Experimental results

YbAlB4 (Cmmm, 298 K) | measured | unit cell a = 7.308 Å, b = 9.315 Å, c = 3.498 Å
ThN (Fm-3m) | measured | unit cell a = 5.144 Å, 17.01 Å³ per atom
V3SiP5O19 (P63) | measured | unit cell a = 14.467 Å, c = 7.46 Å, 12.07 Å³ per atom
Mg32Si17O64 (P1) | measured | unit cell 10.29 Å³ per atom
HfW2 (Fd-3m) | measured | unit cell a = 7.599 Å, 18.28 Å³ per atom
MnCo2Si (Fm-3m, 298 K) | measured | unit cell a = 5.659 Å
MgZnNiTi3O9 (R-3) | measured | unit cell a = 5.054 Å, c = 13.874 Å
CeTe1.95 (P4/nmm, 295 K) | measured | unit cell c = 9.11 Å
Zn4B6O13 (I-43m, 60 K) | measured | unit cell a = 7.473 Å, 9.07 Å³ per atom
BiH12C5Se2Br3 (C2/c, 150 K) | measured | unit cell 15.11 Å³ per atom
Y2InCl7 (Pnma) | measured | unit cell a = 12.716 Å, b = 6.899 Å, c = 12.642 Å, 27.73 Å³ per atom
Eu2MnSi2O7 (P-421m, powder, 295 K) | measured | unit cell a = 8.139 Å, c = 5.163 Å
NbIr (P4/mmm) | measured | unit cell a = 2.85 Å, c = 3.861 Å, 15.68 Å³ per atom
AlNi2Pt (Pm-3m, polycrystal) | measured | unit cell a = 3.68 Å
BH4O2F3 (P21/c) | measured | unit cell 8.92 Å³ per atom
V4Fe2O13 (P21/c) | measured | unit cell 14.66 Å³ per atom
Tl2PdCl4 (P4/mmm) | measured | unit cell a = 7.163 Å, c = 4.282 Å, 31.39 Å³ per atom
BaCu2GeS4 (P3121, 296 K) | measured | unit cell c = 15.52 Å
La2C2.566 (I-43d) | measured | unit cell a = 8.803 Å
Cs2As4Pd3O14 (P4/n, 295 K) | measured | unit cell a = 16.251 Å, c = 5.968 Å, 17.13 Å³ per atom
DySnPd (Pnma) | measured | unit cell a = 7.158 Å, b = 4.591 Å, c = 7.9 Å, 21.63 Å³ per atom
PbSe (Fm-3m, 120 K) | measured | unit cell a = 6.105 Å, 28.45 Å³ per atom
Sn(CO2)2 (C2/c, powder) | measured | unit cell a = 10.33 Å, b = 5.48 Å, c = 8.2 Å
FeH9C5Br4N2 (P21, 300 K) | measured | unit cell 15.59 Å³ per atom